For LaBr3, the bandgap is approximately 5.3 eV.

La3TaO7 has a bandgap of 4.6 eV.

La5Ti2AgS5O7's bandgap is 2.2 eV.

LaRhGe3 is a metal, with no bandgap.

LaOs2 is a metal, with no bandgap.

For La2O2SO4, the bandgap is 5.3 eV.